Table 1. Band gap of some solids
Material	$E_g$ (eV)
TiGe2	0
Ca2Ge7O16	5.5
Cs2HgGe3S8	3.27
K2Hg3Ge2S8	2.7
Ag2BaGeSe4	1.57
LaNi2Ge2	0
CsBa2GeS4Cl	3.33
Li4MgGe2S7	4.12
Na2In2GeSe6	2.47
Mg2Ge0.2Si0.8	0.79